Fe0.70Ni0.30 (Fm-3m) | measured | unit cell a = 3.59 Å
K2PtC4N4 (Pccn) | measured | unit cell a = 9.07 Å, b = 13.7 Å, c = 7.04 Å, 19.9 Å³ per atom
SmAl2Br8 (Pbca, 100 K) | measured | unit cell a = 11.96 Å, b = 20.84 Å, c = 12.04 Å, 34.1 Å³ per atom
Ba0.3Sr0.7MoO4 (I41/a) | measured | unit cell c = 12.26 Å
CeCoGe (P4/nmm) | measured | unit cell a = 4.17 Å, c = 6.87 Å, 19.9 Å³ per atom
CuH9C6ClO5 (P21/c, 296 K) | measured | unit cell 10.2 Å³ per atom
Fe3O4 (Fd-3m, 293 K) | measured | unit cell a = 8.39 Å, 10.6 Å³ per atom
Lu2WO6 (P2/c, 300 K) | measured | unit cell 12.0 Å³ per atom
ErCo3B2 (P6/mmm) | measured | unit cell a = 5.01 Å, c = 3.02 Å, 10.9 Å³ per atom
K3Mo10O30 (C2/m) | measured | unit cell 14.1 Å³ per atom
C8H12CuN6O6 (P-1, 123 K) | measured | unit cell 10.1 Å³ per atom
NpGa2 (P6/mmm) | measured | unit cell a = 4.26 Å, c = 4.08 Å